Experiment gives In4Se3 (Pnnm) an elastic constant C22 of 38.2 GPa. Experiment gives CeNiSn (Pnma, 100 K) an elastic constant C22 of 125 GPa. Experiment gives CH4N2S (Pnma, 293 K) an elastic constant C22 of 25.37 GPa. Experiments find that CaFe(SiO3)2 (C2/c, 293 K) has an elastic constant C22 of 176 GPa.